Values from experiment

Researchers measured Rb3CrO8 (I-42m, powder) and found that its highest zone-centre phonon is 916 cm⁻¹.

Researchers measured CuInSe2 (I-42d, film, tetragonal chalcopyrite) and found that its highest zone-centre phonon is 214 cm⁻¹.

When GeAs (C2/m) is measured, the highest zone-centre phonon is 308 cm⁻¹.

When LaFeAsO (P4/nmm, powder) is measured, the highest zone-centre phonon is 438 cm⁻¹.